Task: give the experimental result for InSb (F-43m, 298 K).
Answer: formation enthalpy -34.1 kJ/mol

Task: give the experimental result for HfMo2 (Fd-3m, powder).
Answer: formation enthalpy -19.2 kJ/mol

Task: give the experimental result for AlCo (Pm-3m, give or take 0.03, by calorimetry, though another measurement gave -0.694 eV).
Answer: formation enthalpy -108 kJ/mol

Task: give the experimental result for GdRh (Pm-3m, powder).
Answer: formation enthalpy -144.8 kJ/mol

Q: What formation enthalpy has been measured for Li2UO4 (Pnma, 298.15 K)?
A: -1970 kJ/mol.

Task: give the experimental result for LiCoO2 (R-3m, powder, 300 K).
Answer: formation enthalpy -679.6 kJ/mol

Task: give the experimental result for Sn2Pd (I41/acd, at 300 K, by direct drop calorimetry).
Answer: formation enthalpy -150 kJ/mol

Q: What formation enthalpy has been measured for AgF (Fm-3m, at 298 K, from a thermochemical table)?
A: -205 kJ/mol.

Task: give the experimental result for SmCoO2.982 (Pnma, 298 K).
Answer: formation enthalpy -1247 kJ/mol

Task: give the experimental result for PrFeO3 (Pnma).
Answer: formation enthalpy -1365 kJ/mol

Task: give the experimental result for Cs2Ba(MoO4)2 (R-3m, 298.15 K).
Answer: formation enthalpy -3067 kJ/mol

Q: What formation enthalpy has been measured for La2Zr2O7 (Fd-3m, powder, 298 K)?
A: -4102 kJ/mol.

Q: What formation enthalpy has been measured for BaSi (Cmcm, powder)?
A: -100.2 kJ/mol.

Task: give the experimental result for MgAg (Pm-3m, 273 K).
Answer: formation enthalpy -36.9 kJ/mol

Task: give the experimental result for CuN6 (Pnma).
Answer: formation enthalpy 587.4 kJ/mol

Task: give the experimental result for FeBr3 (R-3, powder, 298.15 K).
Answer: formation enthalpy -263.8 kJ/mol

Task: give the experimental result for Ag2CO3 (P21/m, powder, 298 K).
Answer: formation enthalpy -505.8 kJ/mol

Q: What formation enthalpy has been measured for K2C2H2O5 (C2/c, powder, 298.15 K)?
A: -1646 kJ/mol.

Q: What formation enthalpy has been measured for NbO (Pm-3m, 298 K)?
A: -419.7 kJ/mol.

Q: What formation enthalpy has been measured for Re2O7 (P212121)?
A: -1240 kJ/mol.

Q: What formation enthalpy has been measured for MgAl2O4 (Fd-3m, 298 K)?
A: -2299 kJ/mol.